| Material | E_g (eV) |
|---|---|
| LiMgP | 2.43 |
| Mg2Si | 0.78 |
| MgZn2 | 0 |
| MgAgSb | 0.16 |
| MgO | 7.8 |
| CsMgCl3 | 8.5 |
| Mg3P2 | 1.6 |
| Mg3Sb1.1Bi0.9 | 0.24 |
| Mg2In | 0 |
| Ca0.98Mg0.02TiO3 | 3.44 |